Experiments find that CsAu3Se2 (P-3m1) has a unit cell of c = 5.205 Å.

Experiment gives FeAsO4 (P21/c, powder) a unit cell of b = 8.079 Å.

Experiments find that KY2CuS4 (Cmcm, 153 K) has a unit cell of a = 3.947 Å, b = 13.345 Å, c = 13.668 Å.

Experiment gives Rb2Cd2S3O12 (P213, 293 K) a unit cell of a = 10.391 Å, 14.76 Å³ per atom.

Experiment gives Rb2Cr2O7 (P21/c) a unit cell of 18.22 Å³ per atom.

Experiment gives Ba3B2N4 (P212121) a unit cell of a = 4.247 Å, b = 11.056 Å, c = 14.757 Å, 19.25 Å³ per atom.

Experiments find that Al0.972Cu1.028 (C2/m) has a unit cell of a = 12.107 Å, b = 4.102 Å, c = 6.921 Å.

Experiment gives Sr2PdO3 (Immm, powder, 295 K) a unit cell of b = 3.978 Å.

Experiments find that C10H18N8NiO2 (P-1, 100 K) has a unit cell of 8.68 Å³ per atom.

Experiments find that Li (Fm-3m) has a unit cell of a = 4.404 Å.

Experiment gives LiInSn (F-43m) a unit cell of a = 6.676 Å, 24.80 Å³ per atom.

Experiments find that KInP2S7 (C2) has a unit cell of a = 8.751 Å, b = 9.969 Å.

Experiment gives VTeH9C3NO5 (P21/c, 100 K) a unit cell of 9.60 Å³ per atom.

Experiments find that LaRhIn5 (P4/mmm) has a unit cell of c = 7.599 Å.

Experiment gives Cs4Zn3F10 (Cmce, 293 K) a unit cell of a = 6.205 Å, b = 14.547 Å, c = 13.827 Å, 18.35 Å³ per atom.

Experiments find that MgCdC2O6 (R-3) has a unit cell of a = 4.777 Å, c = 15.641 Å, 10.30 Å³ per atom.

Experiments find that Cs2Nb6PbCl18 (R-3, 293 K) has a unit cell of a = 9.471 Å, c = 26.236 Å, 25.16 Å³ per atom.

Experiments find that Li2SO4 (P21/c) has a unit cell of b = 4.954 Å.

Experiment gives Cu2CdGeS1.6Se2.4 (Pmn21) a unit cell of a = 7.935 Å, b = 6.762 Å, c = 6.486 Å.

Experiment gives Zr3GeO8 (I-42m) a unit cell of a = 5.005 Å, c = 10.452 Å, 10.91 Å³ per atom.

Experiments find that BeCu (Pm-3m) has a unit cell of a = 2.698 Å, 9.82 Å³ per atom.

Experiment gives TlAgTe (Pnma) a unit cell of a = 8.754 Å, b = 4.854 Å, c = 7.75 Å, 27.44 Å³ per atom.

Experiment gives C3H2O (P-1) a unit cell of 11.15 Å³ per atom.

Experiment gives NiHg (P4/mmm) a unit cell of a = 2.984 Å, c = 3.14 Å, 13.98 Å³ per atom.

Experiment gives SrGa12O19 (P63/mmc, powder, magnetoplumbite, hexagonal, 16 K) a unit cell of a = 5.79 Å, c = 22.78 Å.

Experiment gives KTi2BiO6 (P4mm) a unit cell of a = 3.923 Å, c = 3.985 Å.

Experiment gives ThO2 (Fm-3m) a unit cell of a = 5.592 Å, 14.57 Å³ per atom.

Experiment gives Cd0.77Sr0.23F2 (Fm-3m) a unit cell of a = 5.489 Å.

Experiments find that YbAl3C3 (Pbca, powder, orthorhombic low-temperature phase, 2 K) has a unit cell of a = 17.119 Å, b = 6.799 Å, c = 5.882 Å.

Experiments find that LaP2H2CO6 (C2/m, 296 K) has a unit cell of 12.46 Å³ per atom.

Experiments find that Cu1.35Mn0.71As0.94 (P4/nmm) has a unit cell of a = 3.815 Å, c = 6.28 Å.

Experiments find that GaS (R-3m, 3-layer polytype, film) has a unit cell of a = 3.594 Å, c = 23.174 Å.